Sm2Ti2O7 (Fd-3m, by heat capacity, on a single crystal) | measured | Néel temperature 0.35 K